The energy gap in PbTb2Te4 amounts to 0.49 eV. The conduction band of HgIn2Te4 lies 0.86 eV above its valence band. Tc is metallic, so its energy gap is 0 eV. What is the energy gap of ScTc2? It has none, as it is a metal. Mo0.5Tc0.5 has an energy gap of 0 eV. It is a metal. ThTc2 is metallic, so its energy gap is 0 eV.